Laboratory data

Al2CuO4 (Fd-3m): Critical hydrostatic pressure above which cubic spinel CuAl2O4 reversibly distorts to a compressed tetragonal lattice (I41/amd, pseudocubic c/a below 1); uncertainty 1 GPa by measurement -> value 8 GPa
La2Zr2O7 (Fd-3m, powder): Pressure at which the transition from cubic pyrochlore to the cotunnite-like phase (Pnma) is complete on compression at room temperature, from the loss of the pyrochlore's strongest Raman band by measurement -> value 41.8 GPa
Ti (P63/mmc, powder, 295 K): Shrinkage of the volume of hcp α-Ti under pressure at room temperature, given as the zero-pressure bulk modulus B0 = -V dP/dV of a third-order Birch-Murnaghan fit to volumes up to about 14.5 GPa (with B0' = 3.9 and V0 = 10.66 cm3/mol) by measurement -> value 117 GPa
LaVO4 (I41/amd, nanostructure): Pressure beyond which zircon-type LaVO4 nanocrystals transform to the monazite phase on compression (all-round pressure, not uniaxial stress; positive is compressive) by measurement -> value 5.9 GPa
BeTe (F-43m): Pressure of the reversible first-order transition of BeTe from the zinc-blende (B3) to the NiAs (B8) structure under compression (uncertainty ±5 GPa) by measurement -> value 35 GPa
MnS2 (Pa-3): Lower end of the pressure range (4 to 12 GPa) over which dilute Fe2+ (2% or less) in place of Mn in MnS2 changes from high spin, its state at ambient pressure, to low spin as pressure rises by measurement -> value 4 GPa
LaAlO3 (Pm-3m): Bulk modulus K0 of cubic LaAlO3 extrapolated to zero pressure, from a Birch-Murnaghan fit (K0' = 3.6) to volumes measured in the cubic phase under hydrostatic pressures of about 14 to 63 GPa by measurement -> value 215 GPa
Ag2S (P21/c, powder, monoclinic phase I to orthorhombic phase II): phase I (monoclinic) to phase II (P212121), earlier experiment by measurement -> value 5.4 GPa
PbF2 (Fm-3m, powder): Hydrostatic pressure at which cubic fluorite (beta) PbF2 transforms irreversibly to the orthorhombic cotunnite (alpha) phase on compression by measurement -> value 0.61 GPa
SrGeO3 (Pm-3m, powder, 295 K): Zero-pressure bulk modulus K0 of cubic perovskite SrGeO3, from a second-order Birch-Murnaghan fit (K0' = 4, fitted V0 = 54.41 A^3 per formula unit) to room-temperature cell volumes between 22 and 55 GPa (volume falls as pressure rises) by measurement -> value 203 GPa
ZrS2 (P-3m1): Pressure at which the optical band gap and Urbach energy of compressed 1T-ZrS2 show a distinct change in absorption spectra, close to its first structural transition (a threshold pressure, not a slope) by measurement -> value 3.34 GPa
NbO (Pm-3m): Pressure up to which cubic ordered-vacancy NbO is reported to stay stable with no phase transformation (a lower bound on its stability range, not a transition pressure) by measurement -> value 7.7 GPa